In3As1.989P1.011
Forbidden gap: 0.7 eV

Sn₃PO₅F
Forbidden gap: 3.62 eV

EuFe₂P₂
Forbidden gap: 0 eV

Na₃InP₂
Forbidden gap: 1.37 eV

thorium(IV) phosphide
Forbidden gap: 0.43 eV

SrP₂
Forbidden gap: 1.3 eV